LaS0.513Se0.487F is a semiconductor. Its gap is 2.35 eV.

The valence and conduction bands of U3F12(H2O) are separated by 3.8 eV.

The accepted value for the gap of LaFS0.11Se0.89 is approximately 2.23 eV.

ZnF2 is an insulator with a gap of 7.0 eV.

Another example is BaBrF, with a gap of around 8.3 eV.

The accepted value for the gap of Sr2SnS3F2 is 3.06 eV.